The band gap is 10.8 eV for potassium fluoride, 0 eV for EuFBiS2, 2.8 eV for argentous fluoride, 10.9 eV for rubidium calcium trifluoride, 2.28 eV for LaS0.254Se0.746F, 1.07 eV for SrFBiS2, 12.2 eV for magnesium difluoride (MgF2), 9.7 eV for lanthanum fluoride, 2.2 eV for CF0.5 and 9.8 eV for gallium trifluoride (GaF3).